- Zn2PHO5 (P-1, at 589 nm, least principal value): refractive index (measured) 1.66
- Na2MgS2O12H8 (P21/c, powder, at 589 nm, least principal value): refractive index (measured) 1.484
- GaN (P63mc, film, at 1064 nm, wurtzite (hexagonal), along c): refractive index (measured) 2.342
- Mg0.9952Cr0.0048MoO4 (C2/m, at 963 nm, greatest principal value): refractive index (measured) 1.819
- Zn4Si2O10H4 (Imm2, powder, at 589 nm, least principal value): refractive index (measured) 1.611
- Na5Al3F14 (P4/mnc, at 589 nm, in the basal plane): refractive index (measured) 1.349
- Cu2H3ClO3 (P21/m, at 589 nm, greatest principal value): refractive index (measured) 1.846
- ZnS (F-43m, polycrystal, at 10500 nm, 295 K): refractive index (measured) 2.1934
- SrSO4 (Pnma, at 589 nm, least principal value): refractive index (measured) 1.622
- Fe2.9Mg0.1P2H8O12 (P21/c, at 589 nm, greatest principal value): refractive index (measured) 1.688
- PbO (P4/nmm, at 671 nm, in the basal plane): refractive index (measured) 2.665
- ZnWO4 (P2/c, at 600 nm, middle principal value): refractive index (measured) 2.1905
- NaNO3 (R-3c, at 589 nm, along c): refractive index (measured) 1.336
- Ga2O3 (R-3c, film, 269 nm, at 633 nm): refractive index (measured) 2.01
- LiClO7H6 (P63mc, powder, at 589 nm, in the basal plane): refractive index (measured) 1.482
- Ca2MgSi2O7 (P-421m, at 589 nm, in the basal plane): refractive index (measured) 1.632
- Ca3Al2Ge3O12 (Ia-3d, powder, at 589 nm): refractive index (measured) 1.787
- Pb0.516Cd0.398Sr0.085F2 (Fm-3m, at 632.8 nm, 293 K): refractive index (measured) 1.6823
- SiO2 (Cc, at 589 nm, greatest principal value): refractive index (measured) 1.474
- CuBr (F-43m, at 589 nm): refractive index (measured) 2.116
- Ca3MgSi2O8 (P21/c, at 589 nm, least principal value): refractive index (measured) 1.702
- Hg2Cl2 (I4/mmm, at 589 nm, along c): refractive index (measured) 2.6559
- NH4HgCl3 (P4/mmm, at 589 nm, in the basal plane): refractive index (measured) 1.793
- BaSiO3 (P212121, at 589 nm, middle principal value): refractive index (measured) 1.674